Experimental results

Q: What unit cell has been measured for Au3F8 (P21/c)?
A: b = 10.708 Å.

Q: What unit cell has been measured for KMnP (P4/nmm, powder, 295 K)?
A: c = 7.629 Å.

Q: What unit cell has been measured for Nd2P3H3O10 (C2/c, 100 K)?
A: 12.83 Å³ per atom.

Q: What unit cell has been measured for ThAl (Cmcm)?
A: c = 4.19 Å.

Q: What unit cell has been measured for H6C5O3 (P21/c, 100 K)?
A: 9.47 Å³ per atom.

Task: give the experimental result for KRb2InF6 (P21/c, 143 K).
Answer: unit cell 18.60 Å³ per atom

Q: What unit cell has been measured for Na1.99Sr1.01CdSb2 (Pmc21, 170 K)?
A: c = 8.047 Å.

Q: What unit cell has been measured for In2H16C6Se5N2 (C2/c, 293 K)?
A: 13.12 Å³ per atom.